Values from experiment

## ZrO2 (P21/c, powder): Increase in monoclinic unit-cell volume of Zr0.5Hf0.5O2 (139.55 A^3) over the literature value for the HfO2 end member (138.30 A^3); positive means the cell is larger with less Hf
Lab-measured results
value: 0.9 %

## VO2 (P42/mnm, powder, 293 K): Increase in the rutile a lattice constant of V1-xRuxO2 at room temperature, relative to V0.97Ru0.03O2, as Ru on the V site rises to about x = 0.3, beyond which a falls again (positive means a expands)
Lab-measured results
value: 1.4 %

## NbCo2 (Fd-3m, powder): Total vacancy concentration (vacancies per atom) in Co-deficient C15 NbCo2 (33.8 at.% Nb) quenched from 1000 °C, taken as (X-ray density minus bulk density)/bulk density, so positive means vacancies; zero within the accuracy of about 0.08%, so the Co deficit is taken up by Nb antisite atoms and not by Co vacancies
Lab-measured results
value: 0 %

## AlN (P63mc, nanostructure): Volume decrease when 10 nm AlN nanocrystals change from wurtzite to rocksalt at 14.5 GPa and room temperature (positive means rocksalt is smaller)
Lab-measured results
value: 20.5 %

## HfO2 (P21/c, powder): Volume drop when monoclinic HfO2 transforms to the first orthorhombic phase near 10 GPa at room temperature; positive means the high-pressure phase is smaller
Lab-measured results
value: 2.5 %

## Pd (Fm-3m, (110) face): Change of the spacing between the second and third atomic layers of Pd(110), relative to the bulk spacing (positive is expansion; uncertainty ±1.5 percentage points)
Lab-measured results
value: 2.9 %

## Hf (P63/mmc, 295 K): Approximate decrease of the Raman-active E2g zone-centre phonon frequency of hcp Hf between 0 GPa (85 cm-1) and 50 GPa at room temperature (positive = softening). The frequency first rises slightly up to 10-15 GPa and then falls. Compressed without a pressure medium, so not strictly hydrostatic
Lab-measured results
value: 17 %

## Sr2RuO4 (I4/mmm): Approximate relative decrease of the superconducting transition temperature under 1.2 GPa of hydrostatic pressure, compared with ambient pressure (positive: Tc is lower under pressure)
Lab-measured results
value: 36 %

## NaNiF3 (Pnma, along b): relative change of the static permittivity along b caused by antiferromagnetic ordering below 149 K
Lab-measured results
value: -0.4 %

## Cu (Fm-3m): Change of the first-to-second interlayer spacing at the Cu(110) surface, relative to the bulk spacing (negative is a contraction)
Lab-measured results
value: -10 %

## BaZnAsF (P4/nmm, powder): Decrease of the lattice constant c (stacking axis) from ambient pressure to 17.5 GPa of all-round (not uniaxial) pressure at room temperature, in percent; positive means contraction
Lab-measured results
value: 9.4 %

## Na2Mg(CO3)2 (R-3): Shortening of the hexagonal c axis between ambient pressure and 6 GPa of hydrostatic pressure at room temperature (positive means shorter)
Lab-measured results
value: 3.8 %

## V2O3 (R-3c, powder): Decrease in room-temperature unit-cell volume of corundum V2O3 when 1% of the V sites are vacant (V2-yO3, y = 0.02), relative to the stoichiometric crystal; positive means contraction, approximate, with c/a almost unchanged
Lab-measured results
value: 0.3 %

## Cs2UO4 (I4/mmm, powder, 295 to 973 K): linear thermal expansion on heating from room temperature to 973 K
Lab-measured results
value: 1.2 %

## MoO3 (Pnma, nanostructure): Relative decrease of the optical band gap of alpha-MoO3 on doping with a nominal 5 wt.% Fe, from about 3.00 eV undoped (positive means the gap narrows; before any further annealing)
Lab-measured results
value: 10 %

## HfGeO4 (I41/a, powder): Extra compression of the c axis over that of the a axis, in an experiment reaching about 20 GPa (positive: c shrinks more than a); a single figure quoted for both HfGeO4 and ZrGeO4
Lab-measured results
value: 1.3 %